Reported measurements

Hf (Im-3m) | experimental | melting point 2507 K
LaCl3 (P63/m) | experimental | melting point 1125 K
ZrAl3 (I4/mmm) | experimental | melting point 1853 K
GeTe (Fm-3m) | experimental | melting point 997.1 K
Ti3Au (Pm-3n) | experimental | melting point 1668 K
Na2CrO4 (P63/mmc) | experimental | melting point 1065 K
La2Pd3Si5 (Ibam, polycrystal) | experimental | melting point 1754 K
BaF2 (Fm-3m) | experimental | melting point 1641 K
C14H4F6N4 (C2/c) | experimental | melting point 452 K
Ba2Ge (Pnma) | experimental | melting point 1273 K
Tl5Te3 (I4/mcm, polycrystal) | experimental | melting point 723 K
Na2WO4 (Fddd, powder) | experimental | melting point 972 K
La (Im-3m, polycrystal) | experimental | melting point 1193 K
Sr(NO3)2 (Pa-3) | experimental | melting point 891 K
CoI2 (P-3m1) | experimental | melting point 788 K
BeF2 (P6222) | experimental | melting point 828 K
Os (P63/mmc) | experimental | melting point 3328 K
Au (Fm-3m) | experimental | melting point 1338 K
C6H4S4 (P-1) | experimental | melting point 392 K
AgVO3 (Cm, by thermal measurement) | experimental | melting point 749 K
PbTe (Fm-3m) | experimental | melting point 1197 K
Sm2Zr2O7 (Fm-3m) | experimental | melting point 2836 K
KCN5O2 (P21/c) | experimental | melting point 441 K
Ag (Fm-3m) | experimental | melting point 1234 K